Reported measurements

- GaP (P63mc, nanostructure): Upper bound on the In fraction x on the Ga site at which the lowest gap of wurtzite In(x)Ga(1-x)P changes from pseudo-direct (weak, as in GaP) to direct (bright) as In is added; the change lies between x = 0.28 and 0.41, each +/- 0.04: value (measured) 0.41 In fraction x